Nb3Pb
Band gap: 0 eV

Nb3Ag
Band gap: 0 eV

NbReSi
Band gap: 0 eV

LiNb0.11Ta0.89O3
Band gap: 4.01 eV